Some typical values of the energy gap are 0.7 eV for indium(III) nitride (InN), 2.41 eV for Ba3ScInO5Cu2S2, 0 eV for Mg2In and 0.86 eV for HgIn2Te4.